ThIr has no band gap: it is a metal.

For AuTh2, the band gap is zero.

What is the band gap of thorium monosulfide (ThS)? It has none, as it is a metal.

What is the band gap of PdTh2? It has none, as it is a metal.

Thorium(IV) carbide (ThC) has a band gap of 0 eV. It is a metal.

C2CoTh is a metal (E_g = 0 eV).

What is the band gap of trithorium tetraphosphide? It is around 0.43 eV.

Ba2ThS6 is characterized by a band gap of approximately 2.46 eV.

Th3Al2 is a metal, with no band gap.

For ThAsSe, the band gap is zero.